SnS1.6Se0.4 ($E_g$ = 1.9 eV) is a semiconductor. Eu2ZnGe2S6O possesses a bandgap of 2.35 eV.